Measured properties

formula & method & unit cell \\
\hline
YbZn2Sb2 (P-3m1) & experiment & c = 7.42 Å \\
Al2Cu (I4/mcm, powder) & experiment & a = 6.06 Å, c = 4.88 Å \\
Ba0.8Sr2.2AlO4F (I4/mcm) & experiment & a = 6.88 Å, c = 11.19 Å \\
Mn3P (I-4, powder) & experiment & a = 9.18 Å, c = 4.57 Å \\
WTe2 (Pmn21, orthorhombic Td) & experiment & a = 3.5 Å, b = 6.28 Å, c = 14.07 Å \\
C10H10BrNS (P-1, 153 K) & experiment & 11.0 Å³ per atom \\
La2TiZnO6 (P21/c, polycrystal) & experiment & a = 5.58 Å \\
Na5Zr2MnF15 (Cmcm, 292 K) & experiment & a = 21.13 Å, b = 7.67 Å, c = 7.48 Å, 13.2 Å³ per atom \\